| Compound | Eg (eV) |
|---|---|
| CsPb2Cl1.77Br3.23 | 3.91 |
| BaBrI | 5.58 |
| Cs3Bi2Br4.48Cl4.52 | 2.78 |
| Cs3Bi1.6Sb0.4Br9 | 2.52 |
| potassium bromide | 7.4 |
| CuTe2Br | 1.2 |